| formula | unit cell, experimental |
|---|---|
| C13H11Cl2N2Sb (P21/m, 120 K) | a = 5.443 Å, b = 15.996 Å, c = 7.709 Å |
| HfTaC1.88 (Fm-3m) | a = 4.536 Å |
| Nb0.94Ti0.06FeSb (F-43m, 96.9% dense) | a = 5.946 Å |
| H6CN4O (P21/c) | 8.21 Å³ per atom |
| YP3O9 (P21/m) | 14.33 Å³ per atom |
| TbO2 (Fm-3m) | a = 5.213 Å, 11.81 Å³ per atom |
| Yb2O2Se (P-3m1, 100 K) | a = 3.754 Å |
| VCrNbMoWB5 (Cmcm) | a = 3.15 Å, b = 8.301 Å, c = 3.045 Å |
| MnGeO3 (R-3) | a = 5.015 Å, c = 14.324 Å |
| GaCuSe2 (I-42d, 293 K) | a = 5.619 Å, c = 11.026 Å |
| Ce3PdIn11 (P4/mmm, tetragonal Ce3PdIn11 type) | a = 4.69 Å, c = 16.891 Å |
| BaSe (Fm-3m, powder) | a = 6.59 Å |
| CeB2Rh3 (P6/mmm) | a = 5.47 Å, c = 3.08 Å, 13.30 Å³ per atom |
| BaSO4 (Pnma) | a = 8.884 Å, b = 5.457 Å, c = 7.157 Å, 14.46 Å³ per atom |
| ZnSc2S4 (Fd-3m, powder, cubic spinel) | a = 10.481 Å |
| Cu1.45Mn0.58As0.97 (P4/nmm) | a = 3.807 Å, c = 6.255 Å |